ZrSiO4 (I41/amd): Slope of the shorter Zr-O bond length (roughly parallel to a) with hydrostatic pressure, linear fit over 0-48 kbar at room temperature (negative: the bond shortens from 2.128 Å; uncertainty 0.00004 Å/kbar) by measurement -> value -0.00036 Å/kbar
ZrSiO4 (I41/amd): Slope of the lattice constant c with hydrostatic pressure, dc/dP, linear fit over 0-48 kbar at room temperature (negative: c shrinks from 5.980 Å) by measurement -> value -0.00057 Å/kbar